For Sr2Sb2O7, the forbidden gap is 4.0 eV.

Sr0.95La0.05TiO3 has a 3.02 eV forbidden gap.